| compound | unit cell, measured |
|---|---|
| ZrGaNi2 (Fm-3m) | a = 6.103 Å, 14.21 Å³ per atom |
| MoSe2 (P63/mmc, powder) | a = 3.29 Å, c = 12.92 Å |
| BiSI (Pnma, powder, 300 K) | a = 8.516 Å, b = 4.176 Å, c = 10.264 Å |
| Sr5Mn5O13 (P4/m, 293 K) | a = 8.615 Å, c = 3.81 Å, 12.29 Å³ per atom |
| URhGa (P-62m, 295 K) | c = 3.945 Å |
| La3Zn4Pd4 (Immm) | b = 7.436 Å |
| CuHgSI (Pna21) | a = 7.175 Å, b = 8.336 Å, c = 6.986 Å, 26.11 Å³ per atom |
| C10H16N2O2 (P-1, 150 K) | a = 5.706 Å, b = 6.76 Å, c = 7.077 Å |